It takes 3.08 eV to lift an electron across the band gap of RbSn₂Br₅.

BaZr0.5Sn0.5O3 has a band gap of approximately 4.2 eV.

The band gap of SnBi₂S₄ is around 0.54 eV.

Sn₂S₃ is a semiconductor whose band gap is 1.1 eV.